Band gap
- Ba₂SnSe₃F₂: 2.49 eV
- TaO₂F: 4.1 eV